Table 2. Band gap of some solids
Material	Eg (eV)
C₂₄H₂₆N₂O₂S₂	2.74
YPd₂B₂C	0
MoC	0
C (diamond)	5.47